Experimental results

In the laboratory, PbO2 (P42/mnm, powder, PbO2-I, 298 K) shows a formation enthalpy of -274 kJ/mol.

According to lab measurements, ScSb (Fm-3m, 298 K) has a formation enthalpy of -224 kJ/mol.

According to lab measurements, KReO4 (I41/a) has a formation enthalpy of -1100 kJ/mol.

In the laboratory, CaI2 (P-3m1) shows a formation enthalpy of -536 kJ/mol.

According to lab measurements, NaYbF4 (P-6, 298 K) has a formation enthalpy of -2250 kJ/mol.

According to lab measurements, Be3N2 (Ia-3, 298 K) has a formation enthalpy of -590 kJ/mol.

According to lab measurements, SiO2 (C2/c, 298.15 K) has a formation enthalpy of -908 kJ/mol.

In the laboratory, BiSI (Pnma, powder, 298 K) shows a formation enthalpy of -122 kJ/mol.

According to lab measurements, Ca0.9516Mg0.0583Fe0.8068Mn0.1366Si2O6 (C2/c, 298.15 K) has a formation enthalpy of -2850 kJ/mol.

In the laboratory, Cu2ZnSnS4 (I-4) shows a formation enthalpy of -468 kJ/mol.

In the laboratory, Cd6Pr (Im-3, 298 K) shows a formation enthalpy of -173 kJ/mol.

In the laboratory, K2S (Fm-3m, 298 K) shows a formation enthalpy of -406 kJ/mol.